Laboratory data

In the laboratory, Ca4SmB3O10 (Cm, powder, 295 K) shows a unit cell of a = 8.106 Å, b = 16.038 Å, c = 3.578 Å.

In the laboratory, ThTeO (P4/nmm) shows a unit cell of a = 4.11 Å, c = 7.52 Å.

In the laboratory, NaC2O5N2H5 (Cc, 293 K) shows a unit cell of 10.01 Å³ per atom.

In the laboratory, Cs2AgSbBr6 (Fm-3m, film) shows a unit cell of a = 11.19 Å.

According to lab measurements, C21H21Br4N3O6Zn2 (R3, 293 K) has a unit cell of a = 13.359 Å, c = 30.518 Å, 13.79 Å³ per atom.

In the laboratory, Fe2.60Al0.21O4 (Fd-3m) shows a unit cell of a = 8.356 Å.

In the laboratory, Au0.80Fe0.20 (Fm-3m, 300 K) shows a unit cell of a = 4.026 Å.

In the laboratory, K2CoP4H8O16 (P-1, 292 K) shows a unit cell of 11.66 Å³ per atom.